The band gap of Cu2Sn0.5Si0.5S3 (1.4 eV) is narrower than that of Sr2FeGe2S6O (2.24 eV). The band gap is 2.52 eV in SbI3(S8)3, against 1.94 eV in Er2Ti2S2O5.